BiPdSe
Forbidden gap: 0 eV

LaPd₂B₂C
Forbidden gap: 0 eV

GdPdBi
Forbidden gap: 0.08 eV

P₃Pd₇
Forbidden gap: 0 eV

ErPdSb
Forbidden gap: 0.28 eV

palladium disulfide (PdS₂)
Forbidden gap: 0.7 eV